Mn15Si26
Band-gap energy: 0.7 eV

CePd2Si2
Band-gap energy: 0 eV

PrSi2
Band-gap energy: 0 eV

Li2In2SiS6
Band-gap energy: 3.61 eV

NbRuSi
Band-gap energy: 0 eV

Cd4SiSe6
Band-gap energy: 1.95 eV